Forbidden gap
- Ag₂Ta₄O₁₁: 3.9 eV
- AgInTe₂: 0.96 eV
- Nb₃Ag: 0 eV
- AgIn(WO₄)₂: 3.12 eV